Another example is AgBi(PSe3)2, with a band gap of about 1.4 eV. EuMn2P2 is a semiconductor whose band gap is 0.68 eV. Ni3(PO4)2 is a wide-gap material whose band gap is 4.74 eV. Take the band gap of KPAuSe3 to be 1.93 eV. It takes 0.2 eV to lift an electron across the band gap of As0.19P0.81. SiP2 is a semiconductor whose band gap is approximately 2.0 eV.